The gap is 1.8 eV for MgBi2O6, 1.92 eV for Cs2MgSn3Se8, 0 eV for LaMg2, 0.3 eV for Eu(MgBi)2, 0 eV for Hg3Mg5, 4.05 eV for MgSe, 3.3 eV for LiMgN, 6.97 eV for Ba2Mg(BO2)6, 2.45 eV for CaMgZnN2 and 3.06 eV for K2Mg0.5Zn2.5Se4.